{"formula": "KMnF3 (Pnma, powder, for Mn, 10 K)", "source": "experimental", "ordered moment [μB]": 4.8}
{"formula": "FeBW (Pnma, powder, for Fe, 8 K)", "source": "experimental", "ordered moment [μB]": 0.8}
{"formula": "YbP0.84 (Fm-3m, for Yb)", "source": "experimental", "ordered moment [μB]": 1.03}
{"formula": "NdTiGe (P4/nmm, powder, for Nd, 2 K)", "source": "experimental", "ordered moment [μB]": 2.48}
{"formula": "Fe0.5Cu0.5 (Fm-3m, for Fe)", "source": "experimental", "ordered moment [μB]": 2.35}
{"formula": "Co2B (I4/mcm, for Co)", "source": "experimental", "ordered moment [μB]": 0.764}
{"formula": "DyCuAs2 (P4/nmm, powder, ZrCuSi2 type, for Dy, 2.5 K)", "source": "experimental", "ordered moment [μB]": 10}
{"formula": "Mn3Zn0.99N (Pm-3m, for Mn, 80 K)", "source": "experimental", "ordered moment [μB]": 1.4}
{"formula": "YbMn2SbBi (P-3m1, for Mn, 2 K)", "source": "experimental", "ordered moment [μB]": 3.5}
{"formula": "Sr3Fe2O5Br2 (I4/mmm, at 2 K, by neutron diffraction, on a powder, for Fe)", "source": "experimental", "ordered moment [μB]": 4.07}
{"formula": "Sr2CuO3 (Immm, by neutron diffraction, on a single crystal, for Cu)", "source": "experimental", "ordered moment [μB]": 0.06}
{"formula": "Tb2Ir2O7 (Fd-3m, powder, cubic pyrochlore, for Ir, 1.5 K)", "source": "experimental", "ordered moment [μB]": 0.56}
{"formula": "MnSn2 (I4/mcm, for Mn)", "source": "experimental", "ordered moment [μB]": 2.33}
{"formula": "Ni2Mo3O8 (P63mc, hexagonal, polar honeycomb M2Mo3O8 type, for Ni, 2 K)", "source": "experimental", "ordered moment [μB]": 1.1}
{"formula": "TlBa2YCu2O7 (P4/mmm, powder, for Cu)", "source": "experimental", "ordered moment [μB]": 0.52}
{"formula": "Sr2InOsO6 (P21/c, by neutron diffraction, for Os)", "source": "experimental", "ordered moment [μB]": 1.77}
{"formula": "Co3PdN (Pm-3m, film, for Co)", "source": "experimental", "ordered moment [μB]": 1.2}
{"formula": "NaMnAs (P4/nmm, powder, for Mn, 14 K)", "source": "experimental", "ordered moment [μB]": 4.01}
{"formula": "Bi2CoO2F4 (Pca21, powder, n = 1 Aurivillius, orthorhombic P21ab, for Co, 5 K)", "source": "experimental", "ordered moment [μB]": 2.5}
{"formula": "Co2Mn0.91Si0.93 (Fm-3m, film, 1.13 nm, (001) face, for Mn, 300 K)", "source": "experimental", "ordered moment [μB]": 3.35}
{"formula": "Ba0.8K0.2Fe2As2 (Fmmm, for Fe, 1.7 K)", "source": "experimental", "ordered moment [μB]": 0.652}
{"formula": "NiO (Fm-3m, for Ni, 300 K)", "source": "experimental", "ordered moment [μB]": 2.2}
{"formula": "CrAs (Pnma, by neutron diffraction, for Cr)", "source": "experimental", "ordered moment [μB]": 1.7}
{"formula": "Fe3PO4O3 (R3m, powder, rhombohedral, for Fe)", "source": "experimental", "ordered moment [μB]": 4.14}